Reported measurements

Researchers measured Sr2TiO4 (I4/mmm) and found that its unit cell is a = 3.884 Å, c = 12.6 Å, 13.58 Å³ per atom.
When Ba3NiIr2O9 (P63/mmc, 6-layer polytype, 301 K) is measured, the unit cell is a = 5.764 Å, c = 14.308 Å.
When H6C3SO3 (P21, 100 K) is measured, the unit cell is 9.47 Å³ per atom.
When Mg0.9965Ti0.9965Cr0.007O3 (R-3) is measured, the unit cell is a = 5.055 Å, c = 13.897 Å.